Gap
- Li2MnSnSe4: 2.03 eV
- Pb0.94Sn0.06Se0.94Te0.06: 0.16 eV
- Cu2Tl2SnS4: 1.4 eV
- SnS0.83Se1.17: 1.53 eV
- U3Ni3Sn4: 0 eV
- Li2SnTeO6: 4.0 eV